Table 2. Forbidden gap of some solids
Material	Eg (eV)
SiC (α)	3.0
naphthalene (C10H8)	5.0